Experimental results

Measurements on SnH6C2SOF2 (P-1, 100 K) yield a unit cell of 11.90 Å³ per atom.
Measurements on K3AlB8O15 (P21/c) yield a unit cell of 13.71 Å³ per atom.
By experiment, one obtains for C15H12BrFN2O4 (P1, 100 K) a unit cell of 10.53 Å³ per atom.
By experiment, one obtains for YNiBi (F-43m, powder) a unit cell of a = 6.408 Å.
By experiment, one obtains for C14H6F2N2OS (P-1, 298 K) a unit cell of 11.58 Å³ per atom.
Measurements on Tb2O3 (C2/m) yield a unit cell of 14.19 Å³ per atom.
Measurements on CdH4S2O5 (P21/c, 293 K) yield a unit cell of 11.69 Å³ per atom.
By experiment, one obtains for Rh4Pb5 (Fmmm) a unit cell of a = 5.711 Å, b = 9.84 Å, c = 26.51 Å, 20.69 Å³ per atom.
Measurements on C3H3O2 (P21/c, 113 K) yield a unit cell of 9.20 Å³ per atom.
Measurements on Sm3SbO3 (C2/m, 293 K) yield a unit cell of a = 13.332 Å, b = 3.95 Å, c = 11.919 Å.
By experiment, one obtains for YRhIn5 (P4/mmm, powder, tetragonal HoCoGa5-type, 300 K) a unit cell of a = 4.603 Å, c = 7.415 Å.
Measurements on K3EuC6O15 (P-1, 293 K) yield a unit cell of 15.28 Å³ per atom.
By experiment, one obtains for Al2O3 (R-3c) a unit cell of a = 4.761 Å, c = 12.995 Å, 8.50 Å³ per atom.
By experiment, one obtains for LiFePHO5 (P-1, powder) a unit cell of a = 5.353 Å, b = 7.29 Å, c = 5.119 Å.
By experiment, one obtains for CoC4N14H6 (P-1, 293 K) a unit cell of 10.53 Å³ per atom.
Measurements on IrO2 (P42/mnm) yield a unit cell of a = 4.505 Å, c = 3.159 Å, 10.68 Å³ per atom.